The band gap is 5.87 eV for Gd3Al5O12, 2.05 eV for KAl0.33Te1.67O6, 2.13 eV for BaV2SeO8, 4.05 eV for Bi7O5F11, 2.8 eV for SnPbO3 and 4.02 eV for KIO3.